For Bi0.3Sb1.7Te3, $E_g$ = 0.2 eV. $E_g$(Pr2TeO2) = 2.6 eV.